For K3AgSn3Se8, E_g = 1.8 eV. PtSc is a metal (E_g = 0 eV). Sc6OsTe2 is a metallic conductor, and has no band gap. Cu3ScS3 possesses a band gap of about 1.86 eV.